Table 5. Band gap of some solids
Material	E_g (eV)
Ho₃GaS₆	3.03
Cs₂Ag₂SnS₄	2.72
CsSbS₆	2.25
Tl₄SiS₄	2.2
ZnCaOS	3.7
CdGa₂S₂Se₂	2.67